compound	Curie-Weiss temperature (measured) [K]
PrAgSb2 (P4/nmm, along c, from the magnetic susceptibility, on a single crystal)	-48.5
Sr2HoRuO6 (P21/c)	-20
NiCl2 (R-3m, in the basal plane, by a Curie–Weiss fit to susceptibility, on a single crystal)	65
Cu2MnSnS4 (I-42m, from the magnetic susceptibility, on a single crystal, for Mn)	-25
U3Cu3Sn4 (I-43d, from a fit above 30 K, from the magnetic susceptibility, on a single crystal)	-11
Cr2WO6 (P42/mnm, from the magnetic susceptibility, on a powder)	-191
NdRh3B (Pm-3m, from the magnetic susceptibility, on a polycrystal)	3
CrCuS2 (R3m, from the magnetic susceptibility, on a powder, for Cr)	-118.5
Ba2LiOsO6 (Fm-3m, from the high-temperature magnetic susceptibility, on a polycrystal)	-55.7
NaGdS2 (R-3m, from the magnetic susceptibility, on a powder)	-1.9
Ce2RhIn8 (P4/mmm, in the basal plane, for a field along a, fitted above 50 K, from the magnetic susceptibility, on a single crystal)	-68
TbCo2Ge2 (I4/mmm, give or take 5, from the magnetic susceptibility, on a single crystal, for Tb)	-33